Measured properties

Measurements on LiTaSiO5 (P21/c) yield a unit cell of a = 7.396 Å, b = 7.93 Å, c = 7.444 Å.
Measurements on C11H6ClMnO4S (P-1, 133 K) yield a unit cell of 12.90 Å³ per atom.
Measurements on Mg1.93H0.28Si0.98O4 (Fd-3m, doped, cubic spinel, 100 K) yield a unit cell of a = 8.079 Å.
Measurements on YTe (Fm-3m, powder) yield a unit cell of a = 6.103 Å.
By experiment, one obtains for Ba2MgWO6 (Fm-3m) a unit cell of a = 8.098 Å.
By experiment, one obtains for Rb2SiS3 (C2/m, 296 K) a unit cell of 29.48 Å³ per atom.
By experiment, one obtains for YbBi2ClO4 (P4/mmm) a unit cell of a = 3.827 Å, c = 8.856 Å, 16.21 Å³ per atom.
By experiment, one obtains for Ca1.96Mn0.04SiO4 (Pnma, doped, gamma (olivine type)) a unit cell of a = 11.173 Å, b = 6.701 Å, c = 5.032 Å.
By experiment, one obtains for Ce2C3 (I-43d) a unit cell of a = 8.448 Å.
Measurements on Pb1.4Bi0.6Pd (I4/mcm) yield a unit cell of a = 6.881 Å, c = 5.881 Å.
By experiment, one obtains for Tb3Cu4Sn4 (Immm, powder) a unit cell of a = 4.447 Å, b = 6.918 Å, c = 14.665 Å.
By experiment, one obtains for Yb2Mn2O7 (Fd-3m, powder, 295 K) a unit cell of a = 9.838 Å.